Table 3. Bandgap of some solids
Material	Eg (eV)
GdAl3(BO3)4	7.08
Al6Re	0
Ca3Al2Ge3O12	6.0
Al2Mg3	0